| Compound | $E_g$ (eV) |
|---|---|
| GeTe | 0.7 |
| NaScTe₂ | 1.2 |
| Bi₂TeSe₂ | 0.25 |
| Ag₃AuTe₂ | 0.58 |
| CdGa₄Sb₄Te | 0.8 |
| PdSbTe | 0 |
| Zn0.88Mn0.12Te | 2.32 |
| Te₂Br | 0.6 |
| In₄Te₃ | 0.48 |
| Bi0.6Sb1.4Te3 | 0.18 |